InTl is a metal (E_g = 0 eV).

InPd is a metallic conductor, and has no bandgap.

Another example is AgInSe₂, with a bandgap of about 1.23 eV.

For Zn₂In₂S₅, the bandgap is approximately 2.62 eV.

The bandgap of InMo₃Se₃ is 0 eV, as it is metallic.

In₂FeS₄ is a semiconductor whose bandgap is around 1.38 eV.

The accepted value for the bandgap of Ga1.4In0.6O3 is approximately 3.98 eV.

Going from Na0.75Cu0.25In5S8 to Li₂In₂GeSe₆, the bandgap rises from 1.85 eV to 2.3 eV.

What is the bandgap of EuPdIn? It has none, as it is a metal.